Consider Na2ZnGe2S6, which has a gap of approximately 3.25 eV. Cobalt digermanide (CoGe2) has a gap of 0 eV. It is a metal. With a gap of 1.61 eV, Cu2CdGeS1.6Se2.4 is a semiconductor. E_g(Cs2CdGe3S8) = 3.38 eV.